Values from experiment

In the laboratory, SrGa0.6Al0.4Ge (P6/mmm, McMillan) shows an electron–phonon coupling constant of 0.55.
In the laboratory, YB6 (Pm-3m, hexaboride, tunnelling) shows an electron–phonon coupling constant of 0.9.
According to lab measurements, ZrNb3 (Im-3m, tunnelling) has an electron–phonon coupling constant of 1.3.
According to lab measurements, WP (Pnma, McMillan) has an electron–phonon coupling constant of 0.45.
According to lab measurements, PdTe2 (P-3m1, polycrystal, McMillan) has an electron–phonon coupling constant of 0.59.
According to lab measurements, Sn0.643In0.357Te (Fm-3m, McMillan) has an electron–phonon coupling constant of 0.73.
According to lab measurements, Ta1.03Se2 (P-6m2, 4-layer polytype, McMillan) has an electron–phonon coupling constant of 0.69.
In the laboratory, Ta0.9V0.1 (Im-3m, McMillan) shows an electron–phonon coupling constant of 0.61.
In the laboratory, Ti0.0333Hf0.0333Ta0.0333Nb0.9 (Im-3m, McMillan) shows an electron–phonon coupling constant of 0.84.
In the laboratory, Mo0.8Re0.2 (Im-3m, McMillan) shows an electron–phonon coupling constant of 0.68.
According to lab measurements, Y(BRh)4 (P42/nmc, McMillan) has an electron–phonon coupling constant of 0.69.
In the laboratory, LaIn3 (Pm-3m, McMillan) shows an electron–phonon coupling constant of 0.44.
In the laboratory, Ta2V3.1Si0.9 (P63/mmc, McMillan) shows an electron–phonon coupling constant of 0.66.
According to lab measurements, CaPd2Ge2 (I4/mmm, McMillan) has an electron–phonon coupling constant of 0.51.
According to lab measurements, TaSnS2 (P63/mmc, McMillan) has an electron–phonon coupling constant of 0.66.